Band-gap energy
- Si3(BiO3)4: 4.35 eV
- Ta3Si: 0 eV